Measured properties

CaAl2O4 (P21/c) | measured | unit cell 12.8 Å³ per atom
C16H8Br4GaI4S4Se8 (Ibam, 293 K) | measured | unit cell a = 7.35 Å, b = 36.69 Å, c = 13.61 Å
Eu4I6O (P63mc, 293 K) | measured | unit cell a = 10.4 Å
LaNb0.9V0.1O4 (C2/c, 295 K) | measured | unit cell b = 11.6 Å
Na2C2O4 (P21/c) | measured | unit cell b = 5.25 Å
Ba3Zr2S7 (P42/mnm, n=2 Ruddlesden-Popper, with octahedral rotation) | measured | unit cell a = 7.08 Å, c = 25.44 Å
RbBO2 (R-3c, 293 K) | measured | unit cell a = 13.16 Å, c = 7.74 Å, 16.1 Å³ per atom
CsNb2PSe10 (Pc, 293 K) | measured | unit cell 27.3 Å³ per atom
Nb2AsC (P63/mmc, powder) | measured | unit cell a = 3.32 Å
CaZnSn (P63mc) | measured | unit cell a = 4.66 Å, c = 7.63 Å, 23.9 Å³ per atom
C6H4FN (P21/c, 100 K) | measured | unit cell 10.3 Å³ per atom
LaIrGe3 (I4mm, 300 K) | measured | unit cell c = 10.06 Å
KNbO3 (Pm, nanostructure) | measured | unit cell a = 4.05 Å, b = 3.99 Å, c = 4.02 Å
ErOCl (P4/nmm, powder) | measured | unit cell a = 3.88 Å, c = 6.58 Å
LaPtSb (P63mc) | measured | unit cell c = 8.26 Å
CsPH2O2 (Pnma, 298 K) | measured | unit cell a = 8.38 Å, b = 6.63 Å, c = 7.92 Å, 18.3 Å³ per atom
Nd0.6Gd0.4AlO3 (Pnma, 295 K) | measured | unit cell b = 7.48 Å
NiSnF6 (R-3, powder) | measured | unit cell a = 5.15 Å
SrCuSF (P4/nmm) | measured | unit cell a = 3.96 Å, c = 8.66 Å, 16.9 Å³ per atom
K6Al4Si6BH4ClO24 (P-421c) | measured | unit cell a = 9.85 Å, c = 13.06 Å, 13.8 Å³ per atom
VBr2 (P-3m1) | measured | unit cell a = 3.77 Å
C10H12N4O5S (P1, 293 K) | measured | unit cell a = 5.23 Å, b = 7.19 Å, c = 9 Å
NbSe2 (P-6m2) | measured | unit cell a = 3.48 Å, c = 25.45 Å, 22.2 Å³ per atom
NdAgMg (P-62m) | measured | unit cell a = 7.76 Å, c = 4.26 Å